Sulphur (S) has a 2.6 eV forbidden gap.

AgZnPS4 is known to have a forbidden gap of about 2.76 eV.

Ba2FeSbS5 exhibits a forbidden gap of 0.95 eV.

The forbidden gap of SnS0.83Se1.17 is 1.53 eV.

BaCdGeS4 has a forbidden gap of around 2.58 eV.

Vanadium tetrasulphide (VS4) exhibits a forbidden gap of approximately 1.0 eV.